When C2H5O2N (P21, 150 K) is measured, the unit cell is 7.78 Å³ per atom.